Laboratory data

[lab-measured] Cr23C6 (Fm-3m): Slope of the measured volume per atom (cell volume over 116 atoms) of Cr23-xFexC6 against the Fe fraction of the metal atoms, x/23, from a linear fit to Westgren's data: V = 10.443 - 0.536 (x/23) Å^3. Negative means that the lattice shrinks as Fe replaces Cr: value = -0.536 Å^3 per atom per unit Fe fraction x/23